The energy gap of Ca3GeO is approximately 0.8 eV. With an energy gap of approximately 0.26 eV, CaMgSi is a narrow-gap material. Ca3V2O8's energy gap is 3.55 eV. Ca2CdP2 has a wider energy gap (1.98 eV) than Ca2NiOsO6 (0.33 eV). Ca(ZnSb)2 is a narrow-gap material whose energy gap is 0.26 eV.